| Crystal | $E_g$ (eV) |
|---|---|
| GdBrH2 | 2.66 |
| CsGdZnS3 | 3.7 |
| GdAlO3 | 7.08 |
| CsZnGdTe3 | 2.12 |
| GdSF | 2.53 |
| LaGdCuO4 | 1.8 |